Researchers measured ZrO2 (P21/c, 298 K) and found that its unit cell is 11.73 Å³ per atom.

When CoAl0.6Fe1.4O4 (Fd-3m) is measured, the unit cell is a = 8.33 Å.

Researchers measured BaV2(P2O7)2 (P-1) and found that its unit cell is a = 6.269 Å, b = 7.864 Å, c = 6.159 Å.

When VS4 (C2/c) is measured, the unit cell is c = 6.775 Å.

Researchers measured UNiAl (P-62m) and found that its unit cell is a = 6.733 Å, c = 4.035 Å.

Researchers measured CaV2O5 (Pmmn) and found that its unit cell is b = 11.35 Å.

Researchers measured AgSn4Te5 (Fm-3m, 295 K) and found that its unit cell is a = 6.177 Å.

Researchers measured Ca5P12Ir19 (P-62m) and found that its unit cell is a = 12.577 Å, c = 3.954 Å, 15.05 Å³ per atom.

When KTlC4N4 (I41/a, 295 K) is measured, the unit cell is a = 7.547 Å, c = 14.987 Å, 21.34 Å³ per atom.

When ZrCuSn (Pnma) is measured, the unit cell is a = 6.628 Å.

When Na3AlS3 (P21/c) is measured, the unit cell is 22.22 Å³ per atom.

Researchers measured LiI (Fm-3m, powder, cubic rock salt) and found that its unit cell is a = 6.025 Å.

Researchers measured Sr2CuTe0.4W0.6O6 (I4/m) and found that its unit cell is a = 5.432 Å, c = 8.43 Å.

Researchers measured MoS1.6Se0.4 (P63/mmc) and found that its unit cell is c = 12.472 Å.

Researchers measured CrC5SO7 (Pna21) and found that its unit cell is a = 12.452 Å, b = 6.578 Å, c = 21.77 Å, 15.92 Å³ per atom.

Researchers measured UB2O6 (C2/c) and found that its unit cell is 12.85 Å³ per atom.

When PuPt4 (Cmmm) is measured, the unit cell is a = 5.258 Å, b = 8.759 Å, c = 4.563 Å, 21.01 Å³ per atom.

When IrPb (P63/mmc) is measured, the unit cell is a = 3.993 Å, c = 5.566 Å, 19.21 Å³ per atom.

When Na2B8O13 (P21/c) is measured, the unit cell is 10.47 Å³ per atom.

Researchers measured EuFe2As1.48P0.52 (I4/mmm, 300 K) and found that its unit cell is a = 3.889 Å, c = 11.87 Å.

When Sc0.7Nb0.3Fe2 (P63/mmc, 300 K) is measured, the unit cell is a = 4.93 Å, c = 8.056 Å.

Researchers measured TbAs (Fm-3m, powder) and found that its unit cell is a = 5.82 Å.

When Na4SnH32Se4O16 (P21/m) is measured, the unit cell is 10.89 Å³ per atom.

When ZrAs (P63/mmc) is measured, the unit cell is a = 3.804 Å, c = 12.867 Å, 20.16 Å³ per atom.